The conduction band of CsYbZnS3 lies 2.61 eV above its valence band.

The band gap in Bi2Te2S amounts to 0.22 eV.